Consider Ho2O3, which has a forbidden gap of around 5.3 eV. V2PbO6 is known to have a forbidden gap of about 2.6 eV. BaY2NiO5 is a semiconductor whose forbidden gap is 2.3 eV. Fe2B2O5 is a wide-gap material. Its forbidden gap is around 3.6 eV.